MgSiN₂ and Sr₂Mg(BO₃)₂ have band gaps of 5.6 and 7.21 eV, respectively.